HfZr2 is a metal (Eg = 0 eV). The band gap in BaHf0.176Zr0.824S3 amounts to around 1.88 eV.